Measured properties

Researchers measured ThGeO4 (I41/amd, at room temperature, by x-ray diffraction under pressure, on a powder) and found that its pressure derivative of the bulk modulus is 4.6.